{"formula": "Cr3B7ClO13 (Pca21)", "source": "experimental", "unit cell": "a = 8.565 Å, b = 8.613 Å, c = 12.145 Å, 9.33 Å³ per atom"}
{"formula": "Ti2.912Al0.98Ni0.108 (P63/mmc)", "source": "experimental", "unit cell": "a = 5.8 Å, c = 4.663 Å"}
{"formula": "AgSbO3 (Fd-3m)", "source": "experimental", "unit cell": "a = 10.23 Å, 13.38 Å³ per atom"}
{"formula": "HgBr2 (Cmc21)", "source": "experimental", "unit cell": "a = 4.624 Å, b = 6.789 Å, c = 12.445 Å, 32.56 Å³ per atom"}